What is the bandgap of Ba0.5Sr0.5Nb2O6? It is approximately 3.4 eV.

NaNO2 is a wide-gap material with a bandgap of 3.14 eV.

Zn3Pb3TeP2O14 is a wide-gap material. Its bandgap is 4.9 eV.

The conduction band of Sr2SnO4 lies about 4.6 eV above its valence band.

NpOs2 has no bandgap: it is a metal.

NpIr2 is a metallic conductor, and has no bandgap.

NpAl2 has a bandgap of 0 eV. It is a metal.

Ni5Zr is a metal (Eg = 0 eV).

What is the bandgap of NiS2? It is approximately 0.27 eV.

ThNiAsN is a metal, with no bandgap.